Reported measurements

formula, source, value [1e-3 1/kbar]
"HgI (I4/mmm, 295 K): Relative pressure coefficient (1/ν)(dν/dP) of the Hg-Hg stretching A1g Raman mode of Hg2I2 (113 cm-1 at ambient pressure), under hydrostatic pressure in the tetragonal phase below 9 kbar, at room temperature; positive means the mode stiffens on compression", lab-measured, 3.8